Table 9. Forbidden gap of some solids
Material	$E_g$ (eV)
Zn0.11Cd0.89Se	1.82
Cu2CdGeS3.2Se0.8	1.88